BiPO4 (P21/c) is known to have a bandgap of 3.85 eV.

Take the bandgap of YPdBi to be around 0.1 eV.

BiRh is a metallic conductor, and has no bandgap.

Take the bandgap of Bi2OS2 to be about 0.99 eV.

Ge(BiTe2)2 has a 0.2 eV bandgap.

$E_g$(Ag0.65Bi0.45I2) = 1.5 eV.

KPbBiSe3 is a semiconductor. Its bandgap is around 0.58 eV.

The bandgap of SnBi2S4 is 0.54 eV.

Bi4O5I2 has a bandgap of around 2.18 eV.

Bi2Rb is a metal, with no bandgap.